The accepted value for the energy gap of Ag₂ZnGeS₄ is 2.5 eV. For V₁₁Ge₈, the energy gap is zero. BaAlGe is a metal, with no energy gap. For germanium phosphide, the energy gap is 0.9 eV. Ge₅La is a metal, with no energy gap. Cu2.03Zn1.04Ge0.66Si0.31Se4 is a semiconductor. Its energy gap is approximately 1.47 eV. The energy gap is 3.49 eV in NaBa₄Ge₃S₁₀Cl, against 1.16 eV in germanium selenide. Rb₄GeP₄Se₁₂ possesses an energy gap of about 2.0 eV. RhGe₄ is a metal, with no energy gap.